Take the band gap of Ba2As1.25Bi0.75Se5 to be 1.37 eV. Rb₃AuP₂Se₈ has a 2.22 eV band gap.